Ge(SeO3)2 is an insulator whose band gap is 5.27 eV.

The band gap is 1.9 eV in CuNb2O6, against 1.55 eV in Ag3AsO4.

The conduction band of BiOBr0.625I0.375 lies about 1.84 eV above its valence band.

Ti0.9375V0.0625O2 is characterized by a band gap of around 2.91 eV.

BiCuTeO ($E_g$ = 0.4 eV) is a narrow-gap material.

Zn0.76Ga0.24N0.24O0.76 possesses a band gap of approximately 2.83 eV.

La2Co2Se2O3 ($E_g$ = 1.4 eV) is a semiconductor.

SiHO0.14 has a wider band gap (2.47 eV) than Ni0.5Zn0.5Fe2O4 (2.02 eV).